CuTh2
Energy gap: 0 eV

Th
Energy gap: 0 eV

RhSi3Th
Energy gap: 0 eV

ThAsSe
Energy gap: 0 eV

ThGa2
Energy gap: 0 eV

Th2C3
Energy gap: 0 eV